Experimental results

## Na3AlF6 (P21/c)
Experimental results
unit cell: 11.95 Å³ per atom

## CsMnC3S3N3 (P21/c, 300 K)
Experimental results
unit cell: 22.14 Å³ per atom